Measured properties

[lab-measured] Ni2MnIn (Fm-3m, powder, for Ni, 50 K): ordered moment = 0.2 μB
[lab-measured] Gd3Co0.75Ni1.25 (C2/m, for Gd, 5 K): ordered moment = 7.47 μB
[lab-measured] Cs(MnP)2 (I4/mmm, at 3.5 K, by neutron diffraction, on a powder, for Mn): ordered moment = 2.94 μB
[lab-measured] PdF3 (R-3, powder, for Pd): ordered moment = 1.75 μB
[lab-measured] CoNi (Fm-3m, for Ni): ordered moment = 0.65 μB
[lab-measured] Mn3.1Ge0.9 (I4/mmm, for Mn, 295 K): ordered moment = 2.6 μB
[lab-measured] RbFeS2 (C2/c, for Fe): ordered moment = 1.83 μB
[lab-measured] MgMn6Sn6 (P6/mmm, for Mn, 5 K): ordered moment = 2.29 μB
[lab-measured] Mn3N2 (I4/mmm, powder, for Mn, 11 K): ordered moment = 3.4 μB
[lab-measured] CuAlCr4S8 (Imm2, powder, orthorhombic distorted breathing pyrochlore, for Cr, 2 K): ordered moment = 2.2 μB
[lab-measured] NaCrS2 (R-3m, O3-type layered, rhombohedral, for Cr): ordered moment = 3 μB
[lab-measured] Na3Ni2BiO6 (C2/m, for Ni, 2 K): ordered moment = 2.16 μB
[lab-measured] CeRhIn4.74Sn0.26 (P4/mmm, tetragonal HoCoGa5-type, for Ce): ordered moment = 0.28 μB
[lab-measured] Cr2As (P4/nmm, the larger of two sites' moments, by neutron diffraction, on single crystals and powders, for Cr): ordered moment = 1.34 μB
[lab-measured] Sr2CoO3F (I4/mmm, for Co, 3 K): ordered moment = 3.18 μB
[lab-measured] KMnF4 (P21/c, powder, for Mn, 1.5 K): ordered moment = 2.83 μB
[lab-measured] Cu2OSeO3 (P213, powder, cubic chiral, for Cu, 20 K): ordered moment = 0.92 μB
[lab-measured] BaNd2ZnO5 (I4/mcm, powder, for Nd, 0.75 K): ordered moment = 1.9 μB
[lab-measured] VOCl (Pmmn, powder, for V, 2 K): ordered moment = 1.3 μB
[lab-measured] CeRh2Si2 (I4/mmm, roughly, for Ce): ordered moment = 1.4 μB
[lab-measured] LiYbO2 (I41/amd, at 0.27 K, by neutron diffraction, on a polycrystal, for Yb): ordered moment = 1.26 μB
[lab-measured] PrMnSi2 (Cmcm, powder, for Pr, 2 K): ordered moment = 2.04 μB
[lab-measured] CaTi4(CuO4)3 (Im-3, for Cu, 2 K): ordered moment = 0.796 μB
[lab-measured] PrCo2P2 (I4/mmm, powder, for Co, 1.5 K): ordered moment = 0.82 μB
[lab-measured] TbMnO3 (Pnma, for Mn, 15 K): ordered moment = 3.9 μB
[lab-measured] SrRu2O6 (P-31m, powder, for Ru, 20 K): ordered moment = 1.471 μB
[lab-measured] Cr0.35Pt0.65Te2 (P-3m1, for Cr, 2 K): ordered moment = 1.62 μB
[lab-measured] Mn2VAl (Fm-3m, give or take 0.3, by neutron diffraction, for Mn): ordered moment = 1.5 μB
[lab-measured] CuF2(H2O)2(C4H4N2) (P21/c, at 0.3 K, by neutron diffraction, on a deuterated crystal, for Cu): ordered moment = 0.6 μB
[lab-measured] C3Cr2Er2 (C2/m, combined from two coexisting magnetic phases, at 1.7 K, by neutron diffraction, on a powder, for Er): ordered moment = 8.12 μB
[lab-measured] CrB2 (P6/mmm, in a cycloidal order, by neutron scattering, on a very thin sample, for Cr): ordered moment = 0.5 μB
[lab-measured] CdV2O4 (I41/amd, powder, for V): ordered moment = 1.19 μB